With a bandgap of 1.55 eV, Cd0.9432Zn0.0568Te is a semiconductor. Calcium diantimonide (CaSb2) has no bandgap: it is a metal. For dicalcium stannate, the bandgap is around 5.05 eV. Potassium calcium niobate (KCa2Nb3O10) is characterized by a bandgap of around 3.5 eV. CaGe3 has a bandgap of 0 eV. It is a metal. What is the bandgap of CaMo6S8? It has none, as it is a metal.